[lab-measured] Mn3Ge (P63/mmc): Ferromagnetic saturation moment per Mn atom of bulk Mn3Ge made at high pressure in the cubic L12 (Pm-3m) structure instead of hexagonal P63/mmc (the hexagonal phase is an antiferromagnet with only about 0.007 muB/Mn net): value = 0.87 muB/Mn